Some typical values of the band gap are 0.5 eV for Ca5Al2Sb6, 7.0 eV for CaO, 0.65 eV for Ca3AlSb3, 0 eV for CaAlSi, 1.43 eV for CaFeOS and 1.98 eV for Ca2CdP2.